Ba2Cd(BO2)6
Forbidden gap: 4.59 eV

Ba5(BO3)3F
Forbidden gap: 5.3 eV

Ba2LaBiO6
Forbidden gap: 1.6 eV

Ba3In2Cu2Se2O5
Forbidden gap: 1.32 eV